What is the forbidden gap of stannous sulfide? It is about 1.08 eV. Copper tungsten sulfide is characterized by a forbidden gap of around 2.1 eV. For Cu0.8Ag0.2In5S8, the forbidden gap is 1.34 eV. Ni0.3333TiS2 is metallic, so its forbidden gap is 0 eV. For GdMo₆S₈, the forbidden gap is zero. The forbidden gap in arsenic(III) sulfide (As₂S₃) amounts to approximately 2.5 eV. The accepted value for the forbidden gap of Sr₂ZnSn₂OS₆ is 3.52 eV. The forbidden gap of MnSb₂S₄ is about 1.0 eV. The forbidden gap in ZnCe₆Si₂S₁₄ amounts to 1.8 eV. Lithium orthothiostannate possesses a forbidden gap of 3.54 eV.